Consider Gd2InSbO7, which has a forbidden gap of 2.9 eV.

Ga1.8In0.2O3 is a wide-gap material whose forbidden gap is 4.36 eV.

UIn3 has a forbidden gap of 0 eV. It is a metal.

For CuInSe2, $E_g$ = 1.02 eV.

LiInS2 is a wide-gap material whose forbidden gap is about 3.57 eV.

In0.99Ga0.01As is a narrow-gap material with a forbidden gap of 0.41 eV.